Values from experiment

Experiment gives Mg2SiO4 (Imma) an elastic constant C13 of 95.2 GPa.
Experiments find that CH4N2S (Pnma, 293 K) has an elastic constant C13 of 7.2 GPa.
Experiment gives CaMg2 (P63/mmc) an elastic constant C13 of 15 GPa.
Experiment gives LiTaO3 (R3c, at constant electric field, at about 296 K, from ultrasonic velocities, on a single crystal) an elastic constant C13 of 83.6 GPa.
Experiment gives Zr (P63/mmc, 300 K) an elastic constant C13 of 65.4 GPa.
Experiments find that Mg2SiO4 (Imma) has an elastic constant C13 of 110 GPa.
Experiments find that LiAl(SiO3)2 (C2/c) has an elastic constant C13 of 64.6 GPa.
Experiment gives ZrSiO4 (I41/amd, 295 K) an elastic constant C13 of 152 GPa.